For Ca3N2, E_g = 1.55 eV.

The gap of Ca3V2O8 (3.55 eV) is narrower than that of CaLa4Ti4O15 (3.79 eV).

How wide is the gap in Ca0.95Mn0.05MoO4? It's 3.76 eV.

The valence and conduction bands of Ba0.928Ca0.072Si2 are separated by approximately 1.17 eV.

For Ca3Ti2O7, E_g = 3.94 eV.

What is the gap of ScCuCa0.05O2? It is 3.93 eV.

Ca(ZnSb)2 is characterized by a gap of 0.26 eV.

Take the gap of CaF2 to be 12.0 eV.

How wide is the gap in Na3C3N3O3? It's 5.06 eV.